Laboratory data

Measurements on GaAs (F-43m, zincblende, variable-angle spectroscopic ellipsometry, 300 K) yield a band gap of 1.41 eV.
By experiment, one obtains for GaN (P63mc, wurtzite) a band gap of 3.5 eV.
By experiment, one obtains for Ga1.8Fe0.2O3 (C2/m, film, optical transmission) a band gap of 3.62 eV.
Measurements on SnZrSe3 (Pnma, powder, orthorhombic needle-like phase, diffuse reflectance) yield a band gap of 1.07 eV.
By experiment, one obtains for ZnSe (F-43m, film, zinc blende, reflectance) a band gap of 2.63 eV.
By experiment, one obtains for RhSeCl (P63mc, powder, transmission EELS onset, 295 K) a band gap of 1.4 eV.
Measurements on Ba2MnO2Ag1.86Se2 (I4/mmm, optical) yield a band gap of 1.18 eV.
Measurements on Lu2O3 (Ia-3, optical spectra (Kimura et al. 2000)) yield a band gap of 5.79 eV.
By experiment, one obtains for Te (P3221) a band gap of 0.33 eV.
By experiment, one obtains for ZnIn2Se4 (I-42m) a band gap of 1.74 eV.
By experiment, one obtains for MgZn(GaO2)4 (Fd-3m, optical absorption) a band gap of 4.75 eV.
Measurements on Cs2TiAg2S4 (P42/mcm, optical absorption) yield a band gap of 2.44 eV.